The valence and conduction bands of Lu2SO2 are separated by approximately 4.48 eV.

What is the band gap of RbBiGeS4? It is 2.23 eV.

Sn4Se3S is known to have a band gap of 0.94 eV.

For CsInSn2S6, the band gap is around 2.47 eV.

The accepted value for the band gap of NaHfCuS3 is approximately 1.5 eV.

What is the band gap of Co0.3333TiS2? It has none, as it is a metal.

Take the band gap of MnAs3H4S6N to be approximately 2.08 eV.

K2BaSnS4 is known to have a band gap of 3.09 eV.

Arsenic monosulfide (As4S4) is a semiconductor. Its band gap is about 2.5 eV.

Another example is Cu2BaSnS4, with a band gap of around 1.95 eV.